Measured properties

Q: What ionisation energy has been measured for ZnTe (F-43m, (110) face)?
A: 5.76 eV.

Task: give the experimental result for CsPbI3 (Pnma, film, orthorhombic perovskite).
Answer: ionisation energy 6.25 eV

Task: give the experimental result for InSb (F-43m, surface, (111) face, zincblende, 300 K).
Answer: ionisation energy 4.79 eV

Task: give the experimental result for SnS (Pnma, surface, (100) face, orthorhombic (GeS-type, Pnma)).
Answer: ionisation energy 4.87 eV

Q: What ionisation energy has been measured for WS2 (R3m, film, 1 layer)?
A: 5.74 eV.

Q: What ionisation energy has been measured for SnO2 (P42/mnm, nanostructure)?
A: 8.15 eV.

Task: give the experimental result for NiO (Fm-3m, film).
Answer: ionisation energy 5.34 eV

Task: give the experimental result for CsSnI3 (Pnma, powder).
Answer: ionisation energy 5.63 eV

Task: give the experimental result for KCl (Fm-3m).
Answer: ionisation energy 8.6 eV

Q: What ionisation energy has been measured for LaF3 (P-3c1, film)?
A: 11.7 eV.

Task: give the experimental result for CdSe (P63mc).
Answer: ionisation energy 6.62 eV

Q: What ionisation energy has been measured for AgCl (Fm-3m, film, 13 nm)?
A: 7.4 eV.